The valence and conduction bands of BaIn2Se4 are separated by approximately 2.62 eV.

Another example is Cu2HgSnSe4, with a band gap of 0.17 eV.

Zirconium(IV) selenide (E_g = 1.2 eV) is a semiconductor.

For Sr2ZnCu2(SeO)2, E_g = 2.16 eV.

Ga4SnSe7's band gap is 2.55 eV.

Take the band gap of beryllium selenide (BeSe) to be 4.2 eV.